Gap
- Cu₆Ge₆O₂₄H₁₂: 3.76 eV
- GeO₂ (rutile): 4.68 eV
- Cu₂PbGeS₄: 1.55 eV
- K₁₀Zn₄Ge₄S₁₇: 3.34 eV